The band gap in Zn0.95Mg0.05O amounts to about 3.26 eV.

Cu2WO4 is a semiconductor whose band gap is approximately 1.97 eV.

It takes around 0.95 eV to lift an electron across the band gap of AgBiSeO.

Consider Ag2Ta4O11, which has a band gap of 3.9 eV.

LiNb0.11Ta0.89O3 exhibits a band gap of 4.01 eV.

Sr2Sb2S3O2 is a semiconductor. Its band gap is around 2.44 eV.

The band gap of lead dioxide (PbO2) (1.7 eV) is narrower than that of NaBiMoWO8 (3.24 eV).

Eg(PbTa2V2O11) = 2.24 eV.

Another example is Sb5O7I, with a band gap of around 3.3 eV.